Consider Ba₃FeS₄Cl, which has a band gap of approximately 1.65 eV. Ba₂AlSbS₅ exhibits a band gap of around 2.57 eV. Nb₃S₄ has a band gap of 0 eV. It is a metal. Dierbium trisulfide has a 2.58 eV band gap.